GdAl3(BO3)4
Bandgap: 7.08 eV

Gd2FeSbO7
Bandgap: 2.15 eV

Gd2Ti2S2O5
Bandgap: 1.88 eV

GdMo6Se8
Bandgap: 0 eV

Gd3Ga5O12
Bandgap: 5.7 eV

GdCo9Si4
Bandgap: 0 eV